| Crystal | Energy gap (eV) |
|---|---|
| K2Cd(SeO3)2 | 4.77 |
| KCa2Nb3O10 | 3.5 |